Laboratory data

Experiment gives LaAlO3 (R-3c) an elastic constant C44 of 121 GPa.
Experiments find that BaF2 (Fm-3m, 300 K) has an elastic constant C44 of 25.35 GPa.
Experiments find that SiO2 (C2/c) has an elastic constant C44 of 67.8 GPa.
Experiments find that LiCl (Fm-3m, 300 K) has an elastic constant C44 of 24.95 GPa.